- Mo5PB2 (I4/mcm, powder, tetragonal Cr5B3-type (T2 phase), 300 K): unit cell (measured) a = 5.971 Å, c = 11.07 Å
- C22H17NO (P-1, 123 K): unit cell (measured) a = 9.037 Å, b = 15.249 Å, c = 24.792 Å
- EuSc3B4O12 (C2/c, 293 K): unit cell (measured) 10.93 Å³ per atom
- Yb2O2Se (P-3m1, 100 K): unit cell (measured) c = 6.675 Å
- HgC2N2 (I-42d): unit cell (measured) a = 9.692 Å, c = 8.902 Å, 20.90 Å³ per atom
- Mn2.9Pt0.1In (P-43m, cubic gamma-brass structure, 300 K): unit cell (measured) a = 9.431 Å
- Na5Tb(WO4)4 (I41/a, powder, 300 K): unit cell (measured) a = 11.471 Å, c = 11.372 Å
- Sn0.844Pd2.912Ag0.244 (Pm-3m): unit cell (measured) a = 3.984 Å
- LaAuSb (P63/mmc, powder, YPtAs-type hexagonal, 298 K): unit cell (measured) a = 4.638 Å, c = 16.831 Å
- FePS3 (C2/m, powder): unit cell (measured) a = 5.958 Å, b = 10.31 Å, c = 6.73 Å
- Ba2FeSbS5 (Pnma, powder, orthorhombic Pnma, 300 K): unit cell (measured) a = 12.086 Å, b = 8.834 Å, c = 8.891 Å
- C6H14F4S2Sn (P21/c, 120 K): unit cell (measured) b = 8.415 Å
- Ca2SiB5H5O14 (P21/c): unit cell (measured) 9.24 Å³ per atom
- Fe2CuGe2 (Pmma): unit cell (measured) a = 4.978 Å, b = 3.97 Å, c = 6.777 Å, 13.39 Å³ per atom
- Mn2Co3Ge (P63/mmc): unit cell (measured) a = 4.803 Å, c = 7.739 Å
- CaSb2 (P21/m, powder, monoclinic CaSb2 type): unit cell (measured) a = 4.741 Å, b = 4.182 Å, c = 9.073 Å
- H12PdC5N2Cl2 (P212121, 150 K): unit cell (measured) a = 7.213 Å, b = 10.595 Å, c = 11.664 Å, 10.13 Å³ per atom
- Na2TiGeO5 (P4/nmm): unit cell (measured) a = 6.658 Å, c = 5.161 Å, 12.71 Å³ per atom
- Mn2H2SO6 (C2/c): unit cell (measured) 10.66 Å³ per atom
- Fe2NiSe4 (C2/m): unit cell (measured) c = 6.17 Å
- FeSCl7 (P21/c): unit cell (measured) a = 6.417 Å, b = 12.359 Å, c = 13.356 Å
- Nd2Te3 (Pnma, 153 K): unit cell (measured) a = 12.186 Å, b = 4.387 Å, c = 11.869 Å, 31.72 Å³ per atom
- ErVO4 (I41/amd, powder): unit cell (measured) a = 7.096 Å, c = 6.273 Å
- SrNi2As2 (I4/mmm, ThCr2Si2-type collapsed tetragonal, 300 K): unit cell (measured) a = 4.148 Å, c = 10.231 Å